AuTh₂ is a metal (E_g = 0 eV).

Thorium monophosphide (ThP) has a band gap of 0 eV. It is a metal.

For ThAsSe, the band gap is zero.

Pt₃Th₇ is a metal (E_g = 0 eV).

For ThTl₃, the band gap is zero.

Pb₃Th is a metal (E_g = 0 eV).

Th₃Al₂ is a metallic conductor, and has no band gap.

ThGa₂ has a band gap of 0 eV. It is a metal.

With a band gap of 0.43 eV, trithorium tetraphosphide is a narrow-gap material.

Co₃Th₇ is a metallic conductor, and has no band gap.